Consider KVO3, which has an energy gap of 3.1 eV.

Al0.2Ga1.8O3 is a wide-gap material whose energy gap is 4.79 eV.

GdFeO3 has a 2.21 eV energy gap.

The energy gap in Zn3Ta2O8 amounts to about 4.5 eV.

TiO2 (rutile) is a semiconductor. Its energy gap is 3.0 eV.

The valence and conduction bands of Ca0.98Mg0.02TiO3 are separated by 3.44 eV.

The energy gap is 7.0 eV in Sr2MgSi2O7, against 2.39 eV in Pb2V2Se2O11.

LiMn2O4 has a 1.2 eV energy gap.

BaZrO3 is known to have an energy gap of 5.3 eV.